RbF (Fm-3m): Room-temperature pressure of the transition of RbF from rocksalt to the phase taken to be CsCl-type (Pm-3m), averaged over rising and falling pressure; the authors bracket it between 30,000 and 33,000 atm | experimental | value 33000 atm
RbBr (Fm-3m): Pressure at which RbBr changes from rocksalt to the CsCl-type structure, the CsCl type being stable above it | experimental | value 4550 atm